compound, source, value [cm-1]
"BaLiF3 (Pm-3m): Octahedral crystal-field parameter Dq (one tenth of the t2g-eg splitting) of Co2+ in BaLiF3 with 0.44 mol% Co, presumed on the Li site, from the measured d-d absorption bands", experimental, 936
"TaTe4 (P4/mcc, 295 K): Frequency of the highest Raman-active mode (metal-dominated Eg) with all Ta replaced by Nb (x = 1 in Ta1-xNbxTe4), up from 174.6 cm-1 in TaTe4 (x = 0), at room temperature", experimental, 213.8
"S (R-3, polycrystal, 295 K): Raman frequency of the A1g ring-bending mode of rhombohedral S6 compressed to 20.0 GPa at room temperature (267 cm-1 at ambient pressure in earlier work)", experimental, 309.6
"WS2 (P63/mmc, nanostructure, 10 nm): Blueshift of the E2g and A1g Raman peaks (at 351 and 414 cm-1 when doped) of WS2 nanosheets with Er on about 6% of metal sites (EDS), relative to undoped nanosheets; positive means a higher frequency", experimental, 2
"GaP (F-43m): Frequency of the vibrational gap mode of dilute 11B on a Ga site in GaP, lying between the host's acoustic and optical bands", experimental, 283.1
"SiO2 (P3221, 293 K): Frequency of the strongest A1 Raman line of alpha-quartz-type Si1-xGexO2 with all Si replaced by Ge (x = 1), down from 463.6 cm-1 in pure quartz", experimental, 442.2
"Ga2O3 (R-3c, film): Frequency of the lower A2u infrared TO phonon of corundum Ga2O3 with 36% of Ga replaced by Al; up from 271.5 cm-1 with no Al", experimental, 296.4
"WS2 (P63/mmc, film, 1 layer): Redshift of the out-of-plane A1g Raman mode of monolayer WS2 on doping with about 11.5 at% Er (EDX), relative to undoped WS2; positive means a lower frequency", experimental, 1.2
"Bi (R-3m, 295 K): Raman frequency of the lower of two Sb-induced modes (assigned by the authors to Sb-Sb Eg) with 5% of the Bi replaced by Sb, at room temperature", experimental, 117.58
"S (R-3, 295 K): Raman frequency of the Eg ring-bending mode of rhombohedral S6 compressed to 7.9 GPa at room temperature (203 cm-1 at ambient pressure)", experimental, 215.9
"MgF2 (P42/mnm, 300 K): Frequency of the soft Ag Raman mode that appears when rutile MgF2 becomes CaCl2-type (Pnnm), measured at 9.9 GPa and 300 K, just at the transition; it hardens on further compression", experimental, 58
"S (R-3, polycrystal, 295 K): Raman frequency of the Eg ring-bending mode of rhombohedral S6 compressed to 20.0 GPa at room temperature (203 cm-1 at ambient pressure in earlier work)", experimental, 233.3